Consider bismuth tellurochloride (BiTeCl), which has a gap of 0.7 eV.

What is the gap of Cs2SnCl2.35Br3.65? It is 3.4 eV.

For bismuth(III) oxychloride, Eg = 3.22 eV.

With a gap of about 4.79 eV, potassium lead chloride is a wide-gap material.